Experimental results

According to lab measurements, Pr2CuO4 (I4/mmm, polycrystal, 298 to 1173 K) has a linear thermal expansion coefficient of 11.8 10⁻⁶/K.